When ZrAl3 (I4/mmm, at 298 K, by solution calorimetry) is measured, the formation enthalpy is -206 kJ/mol.
Researchers measured La2Zn17 (R-3m, powder, 298 K) and found that its formation enthalpy is -473.2 kJ/mol.
Researchers measured LiCoO2 (R-3m, powder, 298 K) and found that its formation enthalpy is -678.1 kJ/mol.
When MnTe2 (Pa-3, powder, 298 K) is measured, the formation enthalpy is -124.7 kJ/mol.
When GdGa2 (P6/mmm) is measured, the formation enthalpy is -218.4 kJ/mol.
When TaCr2 (Fd-3m, at 298 K, from earlier thermochemical measurements) is measured, the formation enthalpy is -27 kJ/mol.
Researchers measured K2PtCl4 (P4/mmm, 298.15 K) and found that its formation enthalpy is -1054 kJ/mol.
Researchers measured MgCO3 (R-3c, 298.15 K) and found that its formation enthalpy is -1112 kJ/mol.